By experiment, one obtains for Nb3Pb (Pm-3n) a unit cell of a = 5.333 Å, 18.96 Å³ per atom.
Measurements on NiH12C4S2N2O6 (P21/c, 293 K) yield a unit cell of 9.00 Å³ per atom.
By experiment, one obtains for C4H6FO6Tb (C2/m, 293 K) a unit cell of 10.01 Å³ per atom.
By experiment, one obtains for SrPd2Ge2 (I4/mmm, powder, ThCr2Si2-type body-centered tetragonal) a unit cell of a = 4.397 Å, c = 10.065 Å.
Measurements on Er2Pd2Pb (P4/mbm) yield a unit cell of a = 7.716 Å, c = 3.616 Å.
By experiment, one obtains for TiRu (Pm-3m) a unit cell of a = 3.07 Å, 14.47 Å³ per atom.
Measurements on LiGa2AgSe4 (I-42d, 296 K) yield a unit cell of a = 5.929 Å, c = 10.79 Å.
Measurements on EuH6C6O8 (P-1, 296 K) yield a unit cell of 10.53 Å³ per atom.
By experiment, one obtains for C7H9AuN4S2 (P-1, 100 K) a unit cell of 12.32 Å³ per atom.
By experiment, one obtains for Cu0.178Ag0.822I (F-43m) a unit cell of a = 6.418 Å.
Measurements on NpIr (P21, powder, monoclinic, UIr type, 300 K) yield a unit cell of a = 5.583 Å, b = 10.737 Å, c = 5.585 Å.
By experiment, one obtains for CaC2 (Pn-3m) a unit cell of a = 5.73 Å, 15.68 Å³ per atom.